Uranyl oxide has a bandgap of 2.3 eV. UPt2 is a metal (Eg = 0 eV). What is the bandgap of UAgCu4? It has none, as it is a metal. Uranium trisilicide is metallic, so its bandgap is 0 eV. Dicesium uranium hexachloride (Cs2UCl6)'s bandgap is around 3.17 eV. The bandgap of UPd2Ga is 0 eV, as it is metallic. UIrGa is metallic, so its bandgap is 0 eV. For As4U3, the bandgap is zero. Thulium sesquioxide has a 5.4 eV bandgap. The bandgap of dithulium trisulfide (Tm2S3) is 2.43 eV.